The accepted value for the band gap of NaZrCuSe3 is around 1.0 eV.

Cu2.06Zn1.02Ge0.57Si0.41Se4 and Cu2GeS3 have band gaps of 1.54 and 1.59 eV, respectively.

Cu3SbSe4 possesses a band gap of 0.31 eV.

$E_g$(CuAlCl4) = 4.39 eV.

The accepted value for the band gap of CuInS2 is 1.53 eV.